| Material | E_g (eV) |
|---|---|
| Zn0.83Cd0.17Se | 2.49 |
| Cu1.95Zn1.00Ge0.37Si0.64Se4 | 1.78 |